As0.72P0.28 is a narrow-gap material with an energy gap of 0.17 eV.

What is the energy gap of LiAsSe₂? It is 1.06 eV.

The valence and conduction bands of Ar are separated by 14.2 eV.

Am has no energy gap: it is a metal.

Take the energy gap of Al₅C₃N to be about 2.2 eV.

ZrAl₃ is a metal, with no energy gap.

CuAlBr₂Cl₂ exhibits an energy gap of approximately 4.39 eV.

CeAl₃ is metallic, so its energy gap is 0 eV.

MnAl₃ has no energy gap: it is a metal.

Cu₉Al₄ is a metal (E_g = 0 eV).